Experimental results

KF (Fm-3m, at 589 nm) was studied experimentally, and its refractive index equals 1.4. Li3Na3Al2F12 (Ia-3d, powder, at 589 nm) was studied experimentally, and its refractive index equals 1.3. As measured, Mn3O4 (I41/amd, at 671 nm, along c) is found to have a refractive index of 2.1. As measured, HBO2 (P-43n, powder, at 589 nm) is found to have a refractive index of 1.6. As measured, FeH2SO5 (C2/c, at 589 nm, least principal value) is found to have a refractive index of 1.6. As measured, NaH4PO5 (Pna21, at 589 nm, greatest principal value) is found to have a refractive index of 1.5. ZnWO4 (P2/c, at 2000 nm, least principal value) was studied experimentally, and its refractive index equals 2.1. As measured, CaWO4 (I41/a, at 1600 nm, in the basal plane) is found to have a refractive index of 1.9. As measured, CaHPO4 (P-1, at 589 nm, greatest principal value) is found to have a refractive index of 1.6. KTa0.91Nb0.09O3 (Pm-3m, at 633 nm) was studied experimentally, and its refractive index equals 2.2. KH2AsO4 (I-42d, powder, at 589 nm, along c) was studied experimentally, and its refractive index equals 1.5. MgWO4 (P2/c, at 633 nm, least principal value) was studied experimentally, and its refractive index equals 2. As measured, RbClO4 (Pnma, powder, at 589 nm, greatest principal value) is found to have a refractive index of 1.5. As measured, TeO2 (P41212, at 532 nm, alpha-TeO2 tetragonal, along c) is found to have a refractive index of 2.5. As measured, Al0.144Ga0.856N (P63mc, at 632.8 nm, wurtzite (hexagonal), along c) is found to have a refractive index of 2.4. NiSO10H12 (P41212, powder, at 589 nm, along c) was studied experimentally, and its refractive index equals 1.5. As measured, HgC2N2 (I-42d, powder, at 589 nm, along c) is found to have a refractive index of 1.5. As measured, CaCl2(H2O)6 (P321, at 589 nm, along c) is found to have a refractive index of 1.5. As measured, FeHO2 (Cmcm, at 589 nm, least principal value) is found to have a refractive index of 1.9. As measured, CaMg(CO3)2 (R-3, at 589 nm, along c) is found to have a refractive index of 1.5. As measured, CsI (Pm-3m, at 500 nm, 297 K) is found to have a refractive index of 1.8. As measured, MgF2 (P42/mnm, at 589 nm, along c) is found to have a refractive index of 1.4. ZnS (F-43m, at 2000 nm) was studied experimentally, and its refractive index equals 2.3. As measured, Hg2Cl2 (I4/mmm, at 589 nm, in the basal plane) is found to have a refractive index of 2. As measured, Pb2CO3Cl2 (P4/mbm, at 589 nm, along c) is found to have a refractive index of 2.1. As measured, Rb2PtF6 (P-3m1, powder, at 589 nm, along c) is found to have a refractive index of 1.5. As measured, Al2GaN3 (P63mc, at 632.8 nm, in the basal plane) is found to have a refractive index of 2.2. As measured, LiB3O5 (Pna21, at 1045 nm, middle principal value) is found to have a refractive index of 1.6. NaClO4 (Cmcm, powder, at 589 nm, greatest principal value) was studied experimentally, and its refractive index equals 1.5. Cu(AsO2)2 (P42/mbc, along c) was studied experimentally, and its refractive index equals 2.1. Mg3B2O6 (Pnnm, at 589 nm, greatest principal value) was studied experimentally, and its refractive index equals 1.7. As measured, Li2SO4 (P21/c, powder, at 589 nm, least principal value) is found to have a refractive index of 1.5.